MnCd₄Te₅
Band-gap energy: 1.72 eV

MnO₂ (β)
Band-gap energy: 0.26 eV

NaBiMo1.5W0.5O8
Band-gap energy: 3.13 eV

MoRuP
Band-gap energy: 0 eV

GdMo₆S₈
Band-gap energy: 0 eV

Mo₃Pt
Band-gap energy: 0 eV

KMo₆S₈
Band-gap energy: 0 eV

Rb₃Na(MoO₄)₂
Band-gap energy: 4.84 eV

dibismuth trimolybdenum dodecaoxide
Band-gap energy: 2.88 eV

molybdenum mononitride
Band-gap energy: 0 eV